BaZn(SeO3)2 is characterized by an energy gap of approximately 3.8 eV. Ca3Mn2O7 exhibits an energy gap of approximately 1.29 eV. Bi4O5I2 is known to have an energy gap of approximately 2.18 eV. NaTePO5 is a wide-gap material with an energy gap of around 3.83 eV. It takes around 3.63 eV to lift an electron across the energy gap of Ba3S(GeOS3). With an energy gap of 2.9 eV, Sn3O4 is a semiconductor.